For LaBS3, the forbidden gap is around 3.18 eV.

LaTaO2N is characterized by a forbidden gap of 1.9 eV.